The band gap in lithium gallium oxide (LiGaO2) amounts to 5.6 eV.

Ga0.917In0.083As0.079Sb0.921's band gap is 0.62 eV.

Cobalt gallate is a wide-gap material. Its band gap is about 3.55 eV.

How wide is the band gap in In3GaAs4? It's around 0.57 eV.